Consider Cs2SnBr4.25Cl1.75, which has a band gap of 3.33 eV. With a band gap of 1.9 eV, SmZnAsO is a semiconductor.